Cd₃Se₃O₁₀ exhibits a band gap of around 4.39 eV. How wide is the band gap in SnSe₂? It's 1.0 eV. CuSe₂ is a metal, with no band gap. Bi₂Pd(SeO₃)₄ is characterized by a band gap of about 2.06 eV.